Band gap
- Li2In2GeS6: 3.45 eV
- Li2ZnSnSe4: 2.0 eV
- lithium aluminum diselenide: 3.6 eV
- Hg3Li: 0 eV
- lithium metal: 0 eV
- lithium bromide: 7.6 eV
- Li3Ge3Se6: 2.08 eV
- lithium metaniobate (LiNbO3): 4.0 eV
- lithium hexatitanate (Li2Ti6O13): 3.52 eV
- lithium zinc arsenide: 1.51 eV